Cu3HoS3 has a 1.65 eV band gap. With a band gap of about 1.95 eV, Cu2BaSnS4 is a semiconductor. It takes approximately 1.16 eV to lift an electron across the band gap of CuInS1.2Se0.8. Another example is NaZrCuSe3, with a band gap of 1.0 eV. Take the band gap of CuNbO3 (monoclinic) to be around 2.0 eV. BaScCuS3 is a semiconductor. Its band gap is 2.06 eV.